Some typical values of the band gap are 2.67 eV for calcium pyrovanadate (Ca₂V₂O₇), 4.06 eV for magnesium wolframate (MgWO₄), 2.2 eV for mercuric oxide, 2.23 eV for CuTaO₃, 0.6 eV for vanadium trioxide and 2.45 eV for C₄H₄N₆O₅.